Reported measurements

composition, source, work function [eV]
"CsPbI3 (Pnma, film)", experimental, 4.7
"GaSe (R-3m, film, 2 layers)", experimental, 4.2
"Sn0.5Pb0.5S (Pnma, (100) face, orthorhombic layered (SnS type))", experimental, 4.2
"W (Im-3m, (110) face)", experimental, 5.2
"Nb (Im-3m, (211) face)", experimental, 4.5
"ZrC0.91 (Fm-3m, (100) face)", experimental, 3.5
"Au (Fm-3m, surface, (111) face, fcc)", experimental, 5.5
"C (P63/mmc, monolayer, monolayer graphene)", experimental, 4.6
"Bi (R-3m, (111) face)", experimental, 4.2
"K (Im-3m, film, 80 K)", experimental, 2.5
"LaB6 (Pm-3m, (211) face, 300 K)", experimental, 3
"Na (Im-3m, film, 81.5 nm, 293 K)", experimental, 2.4